Table 1. Band gap of some solids
Material	$E_g$ (eV)
Tl4Sn5S12	1.51
SrSn0.8Al0.2O3	4.0